Reported measurements

[experimental] ZrB2 (P6/mmm, powder, in the basal plane, 300 K): linear thermal expansion coefficient = 5.7 10⁻⁶/K
[experimental] LuBO3 (R-3c, powder, along c, 293 K): linear thermal expansion coefficient = 12 10⁻⁶/K